How wide is the band gap in Ba2ScTaO6? It's approximately 4.66 eV.

For Bi4O7, the band gap is approximately 1.82 eV.